Cu₃SbSe₄ has a 0.31 eV bandgap.

The bandgap in LiIn₂CuSe₄ amounts to 1.5 eV.

RbHfCuSe₃ is known to have a bandgap of about 1.2 eV.

Cu₃Al₂ is a metallic conductor, and has no bandgap.